Some typical values of the band gap are 2.8 eV for Cu2SrGeS4, 4.6 eV for Sr2SnO4, 0.22 eV for SrPd3O4, 1.65 eV for Sr1.3Pb0.7GeSe4, 3.35 eV for Ba0.4Sr0.6Nb2O6 and 3.3 eV for Sr0.95Ti0.995Cu0.005O3.